- GaV4S8 (R3m, rhombohedral lacunar spinel): magnetic order (measured) ferromagnetic
- CeSnPt (P-62m, down to 2 K, by magnetic susceptibility): magnetic order (measured) none
- Cu4Dy3Si4 (Immm, by neutron diffraction, on a powder): magnetic order (measured) antiferromagnetic